Table 2. Band gap of some solids
Material	E_g (eV)
Ce₂Ge₅Rh₃	0
Ce₆Si₄S₁₇	2.56
dicerium trioxide	2.4
Ce₃I(SiS₄)₂	2.92